composition	value (lab-measured) [fraction of Hg atoms]
Al (Fm-3m): Fraction of Hg atoms on substitutional Al lattice sites (1 = all) in an Al single crystal implanted at 293 K to about 0.1 at.% Hg; the shortfall is attributed to Hg-vacancy complexes	0.05